Consider Cu0.665Ga0.635Ge0.36S2, which has a band gap of about 2.28 eV.

Cu2V2O7's band gap is around 2.2 eV.

The band gap of EuScCuS3 is about 1.63 eV.

BiCuTeO exhibits a band gap of approximately 0.4 eV.